The band gap of MnAlGe is 0 eV, as it is metallic.

Ge30P16Te8 has a band gap of approximately 0.62 eV.

BaGa2GeSe6 is a semiconductor. Its band gap is 2.22 eV.

How wide is the band gap in Rb4GeP4Se12? It's approximately 2.0 eV.

For SrPt4Ge12, the band gap is zero.

AgInGeSe4's band gap is 1.58 eV.